Gap
- GaPO4: 7.1 eV
- FeGa2.634Al0.366: 0.4 eV
- CuGaSe0.75Te1.25: 1.44 eV
- GaSe0.32Te0.68: 1.77 eV
- CuGaTe2: 1.23 eV
- Eu2Ga3Ir: 0 eV
- Ga0.995B0.005Se: 1.96 eV
- MnGa2Se4: 2.5 eV
- GaTe0.65Se0.35: 1.8 eV
- SrGa2Te4: 0.93 eV